Values from experiment

formula & method & unit cell \\
\hline
SrSn (Cmcm) & experiment & a = 5.033 Å, b = 12 Å, c = 4.493 Å, 33.92 Å³ per atom \\